Laboratory data

Co0.05Fe0.95Si (P213) by measurement -> unit cell a = 4.485 Å